Forbidden gap
- Ti2Te2P: 0 eV
- Y4Ti(SeO)4: 0.32 eV
- calcium bismuth titanate (CaBi4Ti4O15): 3.36 eV
- Ti5S: 0 eV
- Ti0.9688V0.0312O2: 3.22 eV
- Ti4Ir2O: 0 eV
- PRuTi: 0 eV
- Zr0.8Ti0.2S3: 1.65 eV
- Tl2Sn(AsS3)2: 1.68 eV
- TlPb2Br0.5I4.5: 2.39 eV